| Crystal | Band gap (eV) |
|---|---|
| As0.7P0.3 | 0.28 |
| molybdenum diarsenide (MoAs2) | 0 |
| chromium arsenide (CrAs) | 0 |
| BaCr2As2 | 0 |